Laboratory data

Measurements on La2Si3Ni (P6/mmm) yield a unit cell of a = 4.07 Å, c = 4.37 Å. Measurements on Ti6O11 (P-1) yield a unit cell of a = 5.55 Å. Measurements on CaPH5O6 (Cc, 80 K) yield a unit cell of 9.3 Å³ per atom. By experiment, one obtains for CaIrO3 (Cmcm, post-perovskite, Cmcm setting) a unit cell of a = 3.15 Å, b = 9.86 Å. Measurements on C10H4Cl2N2S (P-1, 299 K) yield a unit cell of 13.3 Å³ per atom. Measurements on ZrMo2 (Fd-3m) yield a unit cell of a = 7.59 Å. Measurements on Ti6O11 (P-1) yield a unit cell of b = 7.14 Å. By experiment, one obtains for EuO (Fm-3m) a unit cell of a = 5.14 Å, 17.0 Å³ per atom. Measurements on Tb2Al3Si2 (C2/m, 295 K) yield a unit cell of a = 10.2 Å, b = 4.04 Å, c = 6.61 Å. Measurements on VN (Fm-3m, 293 K) yield a unit cell of a = 4.13 Å, 8.8 Å³ per atom. By experiment, one obtains for YbV4O8 (P21/c, 200 K) a unit cell of 10.7 Å³ per atom. By experiment, one obtains for La0.9Bi0.1FeO3 (Pnma) a unit cell of a = 5.57 Å, b = 7.85 Å, c = 5.55 Å. By experiment, one obtains for Mn0.1Fe0.9NiGe (P63/mmc) a unit cell of a = 4.04 Å, c = 5.1 Å. By experiment, one obtains for HfNi5B2O10 (Pnma) a unit cell of a = 9.33 Å, b = 6.12 Å, c = 12.33 Å, 9.8 Å³ per atom. By experiment, one obtains for SnSe0.994Cl0.006 (Pnma) a unit cell of a = 11.56 Å, b = 4.2 Å. Measurements on SrPtPb (Pnma, 295 K) yield a unit cell of b = 4.76 Å. Measurements on Zn0.955Ga0.03S (F-43m) yield a unit cell of a = 5.41 Å. Measurements on La5Ga3 (P4/ncc) yield a unit cell of a = 8.07 Å, c = 14.76 Å, 30.0 Å³ per atom. Measurements on BaNiF4 (Cmc21) yield a unit cell of b = 14.43 Å. By experiment, one obtains for K2Na2Sm4Ta2O13 (C2/c, 294 K) a unit cell of 15.0 Å³ per atom. Measurements on TiNiO3 (R-3) yield a unit cell of a = 5.04 Å, c = 13.82 Å, 10.2 Å³ per atom. By experiment, one obtains for Zr4Fe4Si7 (I4/mmm) a unit cell of a = 13.06 Å, c = 5.09 Å, 14.5 Å³ per atom. By experiment, one obtains for UH2O4 (Pbca) a unit cell of a = 5.64 Å, b = 6.29 Å, c = 9.94 Å, 12.6 Å³ per atom. By experiment, one obtains for HoCuAs2 (P4/nmm) a unit cell of a = 3.87 Å, c = 9.8 Å, 18.3 Å³ per atom. By experiment, one obtains for MgSiO3 (Pnma) a unit cell of b = 6.9 Å. By experiment, one obtains for NaMgF3 (Pnma) a unit cell of a = 5.49 Å, b = 7.67 Å, c = 5.36 Å, 11.3 Å³ per atom. By experiment, one obtains for Ba2SrSc2Cu2S2O5 (I4/mmm) a unit cell of a = 4.12 Å. Measurements on CsLiMo3O10 (Pnma, 296 K) yield a unit cell of a = 8.65 Å, b = 7.57 Å, c = 13.89 Å, 15.2 Å³ per atom. Measurements on Ni2.95Cu0.05Ge (Pm-3m) yield a unit cell of a = 3.58 Å. By experiment, one obtains for GdTiO3 (Pnma, orthorhombic perovskite (GdFeO3 type), Pbnm setting) a unit cell of a = 5.4 Å, b = 5.7 Å, c = 7.68 Å. Measurements on CuCl (P63mc) yield a unit cell of a = 3.91 Å, c = 6.42 Å, 21.2 Å³ per atom. By experiment, one obtains for Na10YbSn12 (I-43m) a unit cell of a = 11.18 Å, 30.4 Å³ per atom.